{"formula": "BaF2 (Fm-3m, at 632.8 nm): Piezo-optic constant q11 at 632.8 nm: change of 1/n^2 for light polarised along the stress, per unit uniaxial stress along [001] (tension positive)", "source": "measured", "value [1e-12 1/Pa]": -0.99}